{"formula": "NaBiO2 (C2/c)", "source": "measured", "unit cell": "15.60 Å³ per atom"}
{"formula": "SrSi2B2O8 (Pnma)", "source": "measured", "unit cell": "a = 8.155 Å, b = 7.919 Å, c = 8.921 Å, 11.08 Å³ per atom"}
{"formula": "BH14C6Br2NO2 (P21/c, 110 K)", "source": "measured", "unit cell": "10.23 Å³ per atom"}
{"formula": "ScV0.3P0.7O4 (I41/amd)", "source": "measured", "unit cell": "a = 6.625 Å, c = 5.874 Å"}
{"formula": "ZrBrN (Pmmn)", "source": "measured", "unit cell": "a = 3.581 Å, b = 4.116 Å, c = 8.701 Å, 21.37 Å³ per atom"}
{"formula": "Fe2Cu2Ge4O13 (P21/m, 90 K)", "source": "measured", "unit cell": "11.82 Å³ per atom"}
{"formula": "KZn2Ru2C4Cl2O24 (C2/m, 296 K)", "source": "measured", "unit cell": "17.76 Å³ per atom"}
{"formula": "MnS (Fm-3m)", "source": "measured", "unit cell": "a = 5.22 Å"}
{"formula": "H5C2NO (R3c)", "source": "measured", "unit cell": "a = 11.526 Å, c = 13.589 Å, 9.65 Å³ per atom"}
{"formula": "C12H10BrI3N2Pb (P21/c, 293 K)", "source": "measured", "unit cell": "15.99 Å³ per atom"}
{"formula": "Cu2CdGe0.9Sn0.1Se4 (Pmn21, 295 K)", "source": "measured", "unit cell": "a = 8.057 Å, b = 6.863 Å, c = 6.591 Å"}
{"formula": "K1.74Rb1.26Sb2Au3 (R-3m)", "source": "measured", "unit cell": "a = 6.288 Å, c = 21.617 Å"}
{"formula": "LiTaSiO5 (P21/c)", "source": "measured", "unit cell": "a = 7.396 Å, b = 7.93 Å, c = 7.444 Å"}
{"formula": "CaCoSi2O6 (C2/c)", "source": "measured", "unit cell": "11.09 Å³ per atom"}
{"formula": "C4H16B4N4 (P-1, 100 K)", "source": "measured", "unit cell": "a = 6.56 Å, b = 11.537 Å, c = 12.794 Å"}
{"formula": "C10H14B2Cl4N2O4Pt (P-1, 293 K)", "source": "measured", "unit cell": "11.71 Å³ per atom"}
{"formula": "SrRh2P2 (I4/mmm, 297.9 K)", "source": "measured", "unit cell": "a = 3.937 Å, c = 11.715 Å"}
{"formula": "C12H7S (C2/c, 113 K)", "source": "measured", "unit cell": "10.77 Å³ per atom"}
{"formula": "Fe1.1405Ti0.8595O3 (R-3)", "source": "measured", "unit cell": "a = 5.082 Å"}
{"formula": "Fe2CuAl (F-43m, polycrystal, 295 K)", "source": "measured", "unit cell": "a = 5.83 Å"}
{"formula": "LiInSe2 (Pna21, powder)", "source": "measured", "unit cell": "a = 7.204 Å, b = 8.428 Å, c = 6.805 Å"}
{"formula": "C9H6FNO3S (P-1, 298 K)", "source": "measured", "unit cell": "a = 5.682 Å, b = 7.984 Å, c = 11.594 Å"}
{"formula": "Sm4Si2S3O7 (I41/amd)", "source": "measured", "unit cell": "a = 11.864 Å, c = 13.87 Å, 15.25 Å³ per atom"}
{"formula": "K3AuSe13 (P2/c)", "source": "measured", "unit cell": "29.25 Å³ per atom"}